Si2Sb2Te5
Band gap: 0.62 eV

MnSb2Se4
Band gap: 0.31 eV